{"formula": "Sn (I41/amd, film, 1 K): Relative shift with hydrostatic pressure, d ln(ω)/dP, of the singularity at 4.8 meV in the phonon spectrum of β-Sn, between 0 and about 10 kbar at 1 K (positive means stiffening on compression; uncertainty about 45%)", "source": "measured", "value [1e-6 1/bar]": 4.6}